Measured properties

## Mg2SiO4 (Pnma, olivine, 300 K)
Lab-measured results
bulk modulus: 125 GPa